Laboratory data

Q: What unit cell has been measured for LaRe2Si2 (Imma)?
A: a = 4.116 Å, b = 4.206 Å, c = 20.89 Å, 18.08 Å³ per atom.

Task: give the experimental result for NaCaVO4 (Cmcm, powder).
Answer: unit cell a = 5.869 Å, b = 9.3 Å, c = 7.156 Å

Q: What unit cell has been measured for SrPd2 (Fd-3m)?
A: a = 7.8 Å, 19.77 Å³ per atom.

Q: What unit cell has been measured for Pb2Sc0.96Nb1.04O6 (R3m)?
A: a = 5.764 Å, c = 7.086 Å.

Q: What unit cell has been measured for Sr5Nb4O15 (P-3c1, 293 K)?
A: a = 5.666 Å, c = 22.968 Å, 13.30 Å³ per atom.

Q: What unit cell has been measured for KHoS2 (R-3m, 303 K)?
A: a = 4.01 Å, c = 21.878 Å, 25.39 Å³ per atom.

Q: What unit cell has been measured for Ti3Al0.57Sn0.43C2 (P63/mmc)?
A: a = 3.099 Å, c = 18.607 Å.

Task: give the experimental result for Bi1.24Sb0.76Te1.26Se1.74 (R-3m, rhombohedral tetradymite-type, 100 K).
Answer: unit cell a = 4.151 Å, c = 29.39 Å

Q: What unit cell has been measured for Rb2O3 (I-43d)?
A: a = 9.288 Å, 20.03 Å³ per atom.

Task: give the experimental result for C6H14N2O10 (P-1, 93 K).
Answer: unit cell a = 4.731 Å, b = 7.883 Å, c = 8.059 Å

Q: What unit cell has been measured for Cu3NbS3.4Se0.6 (P-43m)?
A: a = 5.528 Å.

Q: What unit cell has been measured for C26H31Si (P-1, 296 K)?
A: 9.86 Å³ per atom.